With a band gap of approximately 2.6 eV, Mn0.55Zn0.45GeN2 is a semiconductor. BaZnGeSe4 has a 2.46 eV band gap. Consider GeS2, which has a band gap of around 3.4 eV. NbGe2 is a metallic conductor, and has no band gap. Li3Ge3Se6 exhibits a band gap of around 2.08 eV. Another example is KGaGeSe4, with a band gap of 2.32 eV. Li2EuGeS4 is known to have a band gap of around 2.54 eV. The conduction band of Ag6Ge10P12 lies approximately 0.76 eV above its valence band. E_g(Ge(BiTe2)2) = 0.2 eV. It takes 4.07 eV to lift an electron across the band gap of Li2ZnGeS4.